Reported measurements

ZnWO4 (P2/c) | lab-measured | elastic constant C23 113 GPa
CH4N2S (Pnma, 293 K) | lab-measured | elastic constant C23 5 GPa